For diyttrium tricarbide (Y2C3), the forbidden gap is zero. It takes about 2.45 eV to lift an electron across the forbidden gap of C4H4N6O5. It takes around 5.06 eV to lift an electron across the forbidden gap of NaH4C3N3O4. Titanium aluminium carbide 312 (Ti3AlC2) is a metallic conductor, and has no forbidden gap. Plutonium monocarbide (PuC) is a metal (Eg = 0 eV). The forbidden gap of ErNi2B2C is 0 eV, as it is metallic. CdCNi3 is a metal (Eg = 0 eV). KPb2C2O6F is a wide-gap material with a forbidden gap of 3.9 eV. The forbidden gap of C (diamond) is 5.47 eV. Eg(C14H10) = 3.9 eV.